Band gap
- Cu2ZnSn0.3Ge0.7S4: 1.98 eV
- Hf3Fe(CuS4)2: 0.22 eV
- CuSm3GeS7: 2.29 eV
- Cu1.85Zn0.66Cd0.44SnS4.1: 1.41 eV